What is the gap of PbS0.5Se0.5? It is about 0.33 eV. Take the gap of La₂S₃ to be approximately 2.8 eV. Na₂Ga₂GeS₆ is known to have a gap of approximately 3.29 eV. $E_g$(NaLiZnS₂) = 3.41 eV.